Take the band gap of LaCuOTe to be 2.31 eV.

The band gap of Ag2SnTe3 is about 0.08 eV.

Sr2NiTeO6 is a wide-gap material with a band gap of around 3.71 eV.

How wide is the band gap in TeI (α)? It's 1.32 eV.